Pb2As2S5
Band gap: 1.64 eV

YZnAsO
Band gap: 1.9 eV